Reported measurements

| composition | value [GPa per unit x], experimental |
|---|---|
| Mg2Si (Fm-3m, polycrystal): Slope of the polycrystal Young's modulus with Sn fraction x in Mg2Si1-xSnx (x from 0 to 1), from a fit to measurements, E = 116.5 GPa - 0.0234 GPa/K * T + c*x; negative means that replacing Si by Sn softens the material | -32.032 |